Experimental results

Measurements on Cs3Sb2I9 (P-3m1, film) yield an optical gap of 2.2 eV.
By experiment, one obtains for Cd2NF (Fm-3m, UV-vis diffuse reflectance, 298 K) an optical gap of 2.48 eV.
Measurements on Y3Al5O12 (Ia-3d, absorption onset, 295 K) yield an optical gap of 6.5 eV.
Measurements on Rb2TeI6 (P4/mnc, diffuse reflectance, 300 K) yield an optical gap of 1.46 eV.
By experiment, one obtains for WSe2 (P63/mmc, nanostructure, 1 layer, micro-photoluminescence peak) an optical gap of 1.63 eV.
By experiment, one obtains for V2O5 (Pmmn, orthorhombic layered (Pmmn), optical transmission) an optical gap of 2.24 eV.
Measurements on ScCuO2 (R-3m, 3-layer polytype, film, optical absorption) yield an optical gap of 3.6 eV.
By experiment, one obtains for WS0.88Se1.39 (P63/mmc, film, 1 layer, optical absorption edge) an optical gap of 1.67 eV.
Measurements on Cs2KBiCl6 (Fm-3m, powder, diffuse reflectance) yield an optical gap of 3.35 eV.
By experiment, one obtains for InO6SbSr2 (P21/c, roughly, leaving aside a weak absorption at lower energies, at room temperature, by diffuse reflectance, on a powder) an optical gap of 4.0 eV.
Measurements on C18H12N2O2 (P-1, film, UV-Vis absorption onset) yield an optical gap of 2.1 eV.
By experiment, one obtains for Mo0.82W0.18S0.28Se1.72 (P63/mmc, 1 layer, room-temperature photoluminescence peak) an optical gap of 1.58 eV.
Measurements on SnO2 (P42/mnm, film, rutile, UV-VIS transmission) yield an optical gap of 3.55 eV.
By experiment, one obtains for Cu1.92O0.96N0.12 (Pn-3m, film, Tauc plot (direct allowed)) an optical gap of 2.5 eV.
By experiment, one obtains for Cs2Pb(ICl)2 (I4/mmm) an optical gap of 3.04 eV.
Measurements on Mo0.25W0.75S2 (R3m, nanostructure, 1 layer, reflectance contrast, 295 K) yield an optical gap of 1.9 eV.